Experimental results

composition, source, value [meV]
"GaAs (F-43m, film, 0 K): Band gap of AlxGa1-xAs at the direct-to-indirect (Gamma-X) crossover, Al fraction x = 0.385, in the 0 K limit, deduced from gaps measured at low temperature (the gap itself, not a shift; uncertainty 4 meV)", experimental, 2076
"Ca2ZnN2 (I4/mmm, polycrystal): Thermal activation energy (approximate) of semiconducting electrical conduction in undoped polycrystalline Ca2ZnN2. The authors link it to shallow nitrogen-vacancy donors on the strength of their calculations only; the vacancies were not directly identified and their amount is not given. It is not a formation energy", experimental, 20
"ZnS (F-43m): Hole binding energy of the transient shallow acceptor state (Cu+ plus a bound hole) of the Cu centre in ZnS, positive above the valence-band maximum; an excited state, not the deep Cu acceptor level", experimental, 119
"WS2 (R3m, film, 1 layer, 6 K): Spin-orbit splitting between the two upper empty in-gap levels (IIb minus IIa) of an isolated Cr atom substituting W in monolayer WS2, by tunnelling spectroscopy at about 6 K (dilute Cr, about 1e10 per cm2)", experimental, 80
Ga2O3 (C2/m): Depth of the shallow donor level below the conduction band in Sn-doped beta-Ga2O3 with 1.17e17 electrons per cm3 at room temperature, experimental, 32.7
"LiV2O4 (Fd-3m, film): Maximum Arrhenius activation energy of the resistivity (approximate) of a LiV2O4 (001) film made insulating and charge-ordered by biaxial epitaxial strain, not uniaxial stress: 1.3% compressed along [001] and 2.2% stretched in plane. The relaxed film is metallic", experimental, 50
"KBr (Fm-3m, film, 0.33 nm, 295 K): Work function of a one-monolayer cubic KBr(001) film supported on graphene/Ir(111), minus that of the bare graphene/Ir(111) support (4.71 against 4.56 eV); positive means the film raises it", experimental, 150
"Bi (R-3m, film): Band gap (positive = gap, negative = band overlap) fitted to Hall carrier density versus temperature, for a Bi/Sb superlattice of 15 A Bi / 1.5 A Sb with (0001) interfaces; the same fit, of limited absolute accuracy, gives -25 meV for a pure Bi film", experimental, -10